Going from SrGa2Te4 to SrS, the bandgap rises from 0.93 eV to 4.1 eV. What is the bandgap of SrCaTa2(NO2)2? It is 2.35 eV. SrO ($E_g$ = 5.8 eV) is an insulator.